The band gap is 0.7 eV for samarium(III) telluride and 3.25 eV for tellurium trioxide.